KEuPSe4 is characterized by a band gap of about 1.88 eV.

EuCo2Si2 is a metal ($E_g$ = 0 eV).